The band gap is 3.28 eV for Ag₂ZnSiS₄, 1.6 eV for palladium(II) sulfide (PdS), 2.2 eV for CsCuS₆, 2.08 eV for cerium fluorosulfide (CeSF), 3.26 eV for RbGaGeS₄, 0.95 eV for platinum(IV) sulfide (PtS₂), 2.5 eV for arsenic(II) sulfide, 4.1 eV for strontium sulfide, 3.18 eV for LaBS₃ and 2.12 eV for CsZnAgS₂.